Going from Cs3Bi1.6Sb0.4Br9 to Cs2ZnGe3S8, the forbidden gap rises from 2.52 eV to 3.32 eV.

CsPbBr2.1Cl0.9 is a semiconductor with a forbidden gap of 2.47 eV.

CsHgBr3 exhibits a forbidden gap of 3.0 eV.

It takes 8.3 eV to lift an electron across the forbidden gap of cesium chloride.

The forbidden gap in Cs2Ga2S5 amounts to 2.91 eV.